Sm₂Mn₃Sb₄S₁₂ exhibits a band gap of around 1.5 eV.

Another example is antimony selenide iodide (SbSeI), with a band gap of 1.7 eV.

The band gap of SbSn is 0 eV, as it is metallic.

Lanthanum chromium triantimonide (LaCrSb₃) is a metal ($E_g$ = 0 eV).

Sr₂Sb₂Se₃O₂ ($E_g$ = 1.72 eV) is a semiconductor.

Bi0.3Sb1.7Te3 and antimony sulfobromide have band gaps of 0.2 and 2.22 eV, respectively.

Take the band gap of Si₂Sb₂Te₅ to be around 0.62 eV.

Sr₂InSbO₆ is a wide-gap material. Its band gap is 4.2 eV.

Sb₄Cl₂O₅ is a wide-gap material. Its band gap is around 3.4 eV.